Y₂GdSbO₇ is a semiconductor. Its band gap is 2.44 eV.

For Gd, the band gap is zero.

It takes approximately 2.34 eV to lift an electron across the band gap of GdBi₂ClO₄.

Gd₃Ga₃Al₂O₁₂ has a band gap of 5.96 eV.